Laboratory data

composition, source, value [mJ K^-4 mol^-1]
"CaAgAs (P-62m, powder): Coefficient A of the T^3 lattice heat capacity (C/T = A T^2 + gamma, fitted from 2 to 4 K) with all As replaced by P (x = 1, CaAgP): 0.224(2), against 0.39(11) in CaAgAs. A smaller A means stiffer acoustic phonons", measured, 0.224